The forbidden gap is 3.5 eV for KBa2Ta3O10, 2.3 eV for BaY2NiO5, 1.88 eV for BaHf0.176Zr0.824S3, 2.46 eV for Ba2ThS6, 1.92 eV for Ba2Hf0.96Zr1.04S6, 2.1 eV for BaPrCuS3, 3.4 eV for BaTi2O5, 2.16 eV for Ba4Ga4SnSe12, 4.9 eV for BaYSi4N7 and 0.1 eV for Ba4In8Sb16.